Sr0.95La0.05TiO3
Band gap: 3.02 eV

potassium iodate
Band gap: 4.02 eV

sodium iridate
Band gap: 0.42 eV

LAO
Band gap: 5.6 eV

Sr₂CaWO₆
Band gap: 3.6 eV

dilithium carbonate
Band gap: 7.5 eV

GeO₂ (rutile)
Band gap: 4.68 eV

chromium niobate
Band gap: 2.39 eV

tungsten dioxydichloride
Band gap: 2.8 eV

lithium manganate
Band gap: 1.2 eV